Laboratory data

compound, source, migration barrier [eV]
"Li2S (Fm-3m, an activation energy that may include making the defects, below 750 K, from the ionic conductivity, for Li)", experimental, 0.7